[measured] CaTi4(CuO4)3 (Im-3, powder): Néel temperature (antiferromagnetic order of the Cu spins) of CaCu3Ti4O12 with 0.5% of the Ti replaced by Fe; unchanged within error from undoped ceramics, which give 25.3 to 25.6 K: value = 25.3 K
[measured] NbB2 (P6/mmm, polycrystal): Superconducting transition temperature (approximate) of NbB2 with 25% of the Nb replaced by Mg (Nb0.75Mg0.25B2); the temperature itself, not a shift from undoped NbB2: value = 4.6 K
[measured] LaGaO3 (Pnma, powder): Temperature of the first-order orthorhombic (Pnma) to rhombohedral (R-3c) transition with 0.1% of La replaced by Eu; it rises with Eu content, from about 418 K quoted for pure LaGaO3: value = 428 K
[measured] La(CoP)2 (I4/mmm, powder): Curie temperature of LaCo2P2, below which the Co moments order ferromagnetically (parallel): value = 132 K